Forbidden gap
- Ti0.995V0.005O2: 3.21 eV
- YbVO4: 3.79 eV
- V3In: 0 eV
- ZnV2O6: 2.09 eV
- V2O3: 0.6 eV
- VS4: 1.0 eV